CeTe2 (P4/nmm, by susceptibility and specific heat) was studied experimentally, and its Néel temperature equals 4.3 K.